For Cs₃Bi₂Br₉, $E_g$ = 2.54 eV. CsYbZnS₃ is a semiconductor with an energy gap of 2.61 eV. CsCdCeSe₃ possesses an energy gap of approximately 2.4 eV. The energy gap in Cs3Bi1.2Sb0.8Br9 amounts to 2.47 eV. Going from ZnCr₂Se₄ to CrVO₄, the energy gap rises from 1.28 eV to 2.6 eV.